Tl2Hg3Te4 is a semiconductor with an energy gap of around 0.9 eV. SrHgSnS4 is known to have an energy gap of around 2.72 eV. Consider Hg7InS6Cl5, which has an energy gap of 2.54 eV. HgSn is a metal ($E_g$ = 0 eV).